CrFeO3 is a semiconductor whose forbidden gap is around 1.67 eV. The valence and conduction bands of ScV0.2P0.8O4 are separated by approximately 4.18 eV. RbMoO3(IO3) is a wide-gap material. Its forbidden gap is 3.1 eV. CsNbWO6 exhibits a forbidden gap of 3.5 eV. GdMnO3 is known to have a forbidden gap of around 1.2 eV. The forbidden gap in CeO2 amounts to around 3.2 eV.